YbAlB4 has a forbidden gap of 0 eV. It is a metal.

How wide is the forbidden gap in AgAlSnSe4? It's 1.85 eV.

For Al0.66In1.34Se3, $E_g$ = 2.2 eV.

AlLa3 is a metal, with no forbidden gap.